compound & method & Young's modulus [GPa] \\
\hline
Yb3TaO7 (Fm-3m, 97.8% dense) & experiment & 199 \\
TaNbMoW (Im-3m, 296 K) & experiment & 220 \\
Ti3AlC (Pm-3m, powder) & experiment & 209 \\
Ti0.1Nb0.9C (Fm-3m) & experiment & 490 \\
Al2Cu (I4/mcm) & experiment & 110 \\
MgO (Fm-3m, at room temperature, on a single crystal) & experiment & 310 \\
Mg (P63/mmc) & experiment & 45 \\
Cu6Sn5 (C2/c) & experiment & 112 \\